LaPt2Si2 is a metal, with no band gap.

LaSi2 is a metallic conductor, and has no band gap.

Another example is LaS1.86Se0.14, with a band gap of about 2.5 eV.

La4As3 is a metal (E_g = 0 eV).

For LaGa2, the band gap is zero.

What is the band gap of LaORuP? It has none, as it is a metal.

How wide is the band gap in La5Ti2CuS5O7? It's approximately 1.9 eV.

La3Pt4 has no band gap: it is a metal.

The accepted value for the band gap of La2MnNiO6 is around 1.4 eV.

The band gap of LaPd2B2C is 0 eV, as it is metallic.